| Crystal | Bandgap (eV) |
|---|---|
| Nb2SC | 0 |
| Nd4(GeS4)3 | 2.62 |
| NdCuO2 | 3.14 |
| NdGaO3 | 3.8 |